For Cu3NbS3.2Se0.8, E_g = 2.43 eV.

Sr₂Nb₂O₇ is a wide-gap material with a band gap of 3.9 eV.

Another example is SrBi₂Nb₂O₉, with a band gap of 3.43 eV.

How wide is the band gap in LaNb₃O₉? It's around 3.22 eV.